Sn2SbS1.5Se0.5I3 has a band gap of about 1.55 eV. The band gap of tricesium antimonide (Cs₃Sb) is 1.6 eV.